It takes around 1.5 eV to lift an electron across the forbidden gap of BiSeBr.

GdBrH2 is a semiconductor. Its forbidden gap is 2.66 eV.

The conduction band of Cs2PtBr6 lies around 1.88 eV above its valence band.

How wide is the forbidden gap in CuAlBr2Cl2? It's about 4.39 eV.

With a forbidden gap of 2.05 eV, Cs3Bi2I6Br3 is a semiconductor.

The forbidden gap is 2.6 eV in AgBr, against 2.57 eV in CsPbBr2Cl.

The accepted value for the forbidden gap of BaBrI is 5.58 eV.

Sr3BiN is a semiconductor whose forbidden gap is 0.89 eV.

It takes approximately 0.27 eV to lift an electron across the forbidden gap of Mg3Sb1.4Bi0.6.